UCoGe is a metallic conductor, and has no bandgap.

La4Ge3S6O6 exhibits a bandgap of 3.67 eV.

Cd4GeSe6 is a semiconductor. Its bandgap is 1.77 eV.

What is the bandgap of Y2AlGe3? It has none, as it is a metal.

Na2ZnGe2Se6 is a semiconductor whose bandgap is approximately 2.36 eV.

For YFe2Ge2, the bandgap is zero.

The bandgap of Li0.2Zn0.8Ge1.2Ga0.8N3 is 3.16 eV.

Eg(Cs4GeP4Se12) = 2.0 eV.

The bandgap of GeI2 is 2.59 eV.

Na2MnGe2Se6 exhibits a bandgap of approximately 1.93 eV.